RbNi2Se2 is a metal (E_g = 0 eV). How wide is the band gap in NiO? It's 3.85 eV.